Table 8. Forbidden gap of some solids
Material	Eg (eV)
Al0.25Ga0.25In0.5P	2.25
CuGa0.3Al0.7O2	2.1
PuCoGa₅	0
Ga0.997B0.003Se	1.96
InGaZn₉O₁₂	3.02
Zn0.51Ga0.49N0.49O0.51	2.65